The energy gap of Al10V is 0 eV, as it is metallic. The energy gap of Er2Al3Si2 is 0 eV, as it is metallic.